Some typical values of the band gap are 0 eV for ErB4Rh4, 0 eV for B2Ru3Th, 0 eV for W2B and 1.96 eV for Ga0.995B0.005Se.